Mg2GeSe4 is known to have a band gap of around 2.02 eV. Another example is magnesium antimonide (Mg3Sb2), with a band gap of approximately 0.82 eV. Cd0.56Mg0.44Se has a band gap of 2.7 eV. Another example is Mg3Sb1.1Bi0.9, with a band gap of around 0.24 eV. YMg2Cu9 has no band gap: it is a metal. Mg2SnS4 (E_g = 2.05 eV) is a semiconductor.